Take the band gap of iron thiosilicate (Fe2SiS4) to be 1.54 eV.

Another example is Ag1.5Cu1.5PS4, with a band gap of about 2.37 eV.

Osmium disulfide (OsS2) is a semiconductor. Its band gap is 2.0 eV.

For Cu2CdGeS3.2Se0.8, the band gap is 1.88 eV.

Pb4SCl6 (Eg = 2.5 eV) is a semiconductor.

Consider palladium monosulfide (PdS), which has a band gap of 1.6 eV.

What is the band gap of Ba2As2S5? It is 2.02 eV.

Chromium antimony trisulfide exhibits a band gap of around 0.9 eV.

Indium monosulfide exhibits a band gap of 1.9 eV.

It takes 2.32 eV to lift an electron across the band gap of ZnGa6Pb5S15.